La5Ti2AgS5O7 is known to have a bandgap of approximately 2.2 eV.

The bandgap in CeErS3 amounts to about 1.3 eV.